Forbidden gap
- SiO2: 9.0 eV
- Y4S3(Si2O7): 3.6 eV
- Cu2ZnSiS4: 3.04 eV
- ReSi: 0 eV
- Mg2Ge0.6Si0.4: 0.75 eV
- ReSi1.75: 0.15 eV
- Li2In2SiS6: 3.61 eV
- ZrSi2: 0 eV
- Si6O3H6: 2.6 eV
- Y4Si3S12: 2.5 eV